It takes around 0.49 eV to lift an electron across the bandgap of NaCu5S3. Sodium molybdate (Na2MoO4) exhibits a bandgap of about 4.57 eV. Take the bandgap of NaRhO2 to be about 1.8 eV. For Na2H3C3N3O4, the bandgap is 5.06 eV.